Experimental results

According to lab measurements, Zn0.88Cu0.12Te (F-43m, film) has a unit cell of a = 6.101 Å.
In the laboratory, Nb3Sn (Pm-3n, powder) shows a unit cell of a = 5.3 Å.
According to lab measurements, C5H4O3N4 (P21/c) has a unit cell of 9.42 Å³ per atom.
In the laboratory, RbMnPO4 (P21, powder, 295 K) shows a unit cell of a = 8.948 Å, b = 5.451 Å, c = 9.165 Å.
In the laboratory, Ti3Co5B2 (P4/mbm) shows a unit cell of a = 8.489 Å, c = 3.038 Å, 10.95 Å³ per atom.
In the laboratory, CoH8C4(NO2)2 (C2/m, 293 K) shows a unit cell of a = 7.657 Å, b = 8.355 Å, c = 5.497 Å.
In the laboratory, C14H18O12S2Zn (P-1, 295 K) shows a unit cell of 9.61 Å³ per atom.
In the laboratory, CsMnCuS2 (I4/mmm) shows a unit cell of c = 14.147 Å.
According to lab measurements, FeSe2 (Pnnm) has a unit cell of a = 4.804 Å, b = 5.784 Å, c = 3.586 Å, 16.61 Å³ per atom.
In the laboratory, Cu2MnGeSe4 (Pmn21) shows a unit cell of a = 7.996 Å.
In the laboratory, ThSiO4 (P21/c, 100 K) shows a unit cell of 12.34 Å³ per atom.
According to lab measurements, Li2U5MoO19 (P21/c, 293 K) has a unit cell of 14.82 Å³ per atom.
In the laboratory, Bi0.637Ba0.343La0.01Na0.01Fe0.637Ti0.363O3 (R3c, rhombohedral perovskite, hexagonal setting, 300 K) shows a unit cell of a = 5.696 Å, c = 13.979 Å.
According to lab measurements, InF3 (R-3c) has a unit cell of a = 5.41 Å, c = 14.377 Å, 15.19 Å³ per atom.
According to lab measurements, C14H21N2O2S (P-1) has a unit cell of 9.24 Å³ per atom.
According to lab measurements, CoH2Cl2O (Pnma, 298 K) has a unit cell of a = 8.821 Å, b = 3.543 Å, c = 11.294 Å, 14.71 Å³ per atom.